GaSe
Energy gap: 2.05 eV

LiGa0.55In0.45Te2
Energy gap: 1.84 eV

Ca2GeGa2S6O
Energy gap: 3.15 eV

Ga4Fe3
Energy gap: 0 eV

Gd3Ga3Al2O12
Energy gap: 5.96 eV

UIrGa
Energy gap: 0 eV